LaErS₃ is a semiconductor. Its bandgap is 1.6 eV. LaIrP has a bandgap of 0 eV. It is a metal.